| formula | unit cell, lab-measured |
|---|---|
| In2Mo6Se6 (P63/m, hexagonal quasi-1D chain structure) | a = 8.85 Å, c = 4.49 Å |
| WC (P-6m2, ceramic, hexagonal WC) | a = 2.91 Å, c = 2.84 Å |
| Cs3Mo2Br9 (P63/mmc) | a = 7.63 Å, c = 18.36 Å, 33.1 Å³ per atom |
| Cu2.03Zn1.04Ge0.66Si0.31Se4 (I-4) | a = 5.6 Å, c = 11 Å |
| As2S3 (P21/c, powder, monoclinic alpha (orpiment), P21/c setting, 300 K) | a = 4.26 Å, b = 9.61 Å, c = 12.18 Å |
| Cs2H4RuNCl5O3 (P21/c) | 20.1 Å³ per atom |
| C8H3F2NO (P21/c, 100 K) | 10.3 Å³ per atom |
| La0.95Sr0.05GaO3 (Pnma, 90% dense) | a = 5.49 Å |